compound, source, unit cell
"Te0.995Se0.005 (P3121, nanostructure)", lab-measured, c = 5.89 Å
HoSe (Fm-3m), lab-measured, "a = 5.67 Å, 22.7 Å³ per atom"
"Ge3F8 (P21/c, 100 K)", lab-measured, b = 5.08 Å
RbAsO2 (Pbcm), lab-measured, "a = 7.3 Å, b = 7.75 Å, c = 5.41 Å, 19.1 Å³ per atom"
"YNiSn (Pnma, powder)", lab-measured, "a = 7.1 Å, b = 4.44 Å, c = 7.67 Å"
Sr4Bi3 (I-43d), lab-measured, "a = 10.1 Å, 36.8 Å³ per atom"
IrRu2 (P63/mmc), lab-measured, "a = 2.72 Å, c = 4.31 Å"
AgAsF7 (Pnma), lab-measured, "a = 7.58 Å, b = 7 Å, c = 9.85 Å, 14.5 Å³ per atom"
LiZr2P3O12 (P21/c), lab-measured, 13.5 Å³ per atom
CsNdTe2 (R-3m), lab-measured, "a = 4.61 Å, c = 26.54 Å"
"K2EuGeSe5 (P21/c, 167 K)", lab-measured, 29.2 Å³ per atom
"Li2NiW2O8 (P-1, powder, triclinic, 300 K)", lab-measured, "a = 4.9 Å, b = 5.6 Å, c = 5.84 Å"
Na2TePO11 (P63), lab-measured, "a = 5.91 Å, c = 15.09 Å, 15.2 Å³ per atom"
"CrAg(PS3)2 (P2/c, 300 K)", lab-measured, "a = 6.75 Å, b = 10.63 Å, c = 5.89 Å"
"Hf2CSe (P63/mmc, powder, 303 K)", lab-measured, a = 3.42 Å
Fe(Al0.178Ga0.822)3 (P42/mnm), lab-measured, "a = 6.26 Å, c = 6.54 Å"
"ZnSeO4 (Cmcm, powder, 302 K)", lab-measured, "a = 5.51 Å, b = 8.11 Å, c = 6.58 Å"
"Zr0.7Nb0.3Ni2Ga (Fm-3m, 300 K)", lab-measured, a = 6.04 Å
"C2H4ON6 (Pnn2, 93 K)", lab-measured, "a = 10.23 Å, b = 12.05 Å, c = 4.21 Å, 10.0 Å³ per atom"
"Y2TeO6 (P212121, 293 K)", lab-measured, "a = 5.25 Å, b = 9.04 Å, c = 9.93 Å, 13.1 Å³ per atom"
TlAgTe2 (I-4m2), lab-measured, "a = 3.92 Å, c = 15.22 Å, 29.2 Å³ per atom"
"C11H19N3O3 (P1, 160 K)", lab-measured, 8.8 Å³ per atom
"TaSe3 (P21/m, 295 K)", lab-measured, b = 3.5 Å
"FeH12C4S4N10 (P-1, 273 K)", lab-measured, 11.5 Å³ per atom
Li3Nd2B3O9 (P21/c), lab-measured, 10.3 Å³ per atom
"SrZrO3 (Pnma, powder)", lab-measured, "a = 5.8 Å, b = 8.21 Å, c = 5.81 Å"
SmH2ClO2 (P21/m), lab-measured, "b = 3.82 Å, c = 6.75 Å"
"Zn13Fe (C2/m, 293 K)", lab-measured, 14.7 Å³ per atom
Cs2AgAuCl6 (I4/mmm), lab-measured, "a = 7.38 Å, c = 11.01 Å, 30.0 Å³ per atom"
"SrDyCuSe3 (Pnma, powder)", lab-measured, b = 4.09 Å
Cd4GeS6 (Cc), lab-measured, 23.1 Å³ per atom
"H8PdC6N2Cl2 (P2/c, 296 K)", lab-measured, 11.6 Å³ per atom